For NaAg2, the band gap is zero.

The band gap in AgTlTe2 amounts to 0.6 eV.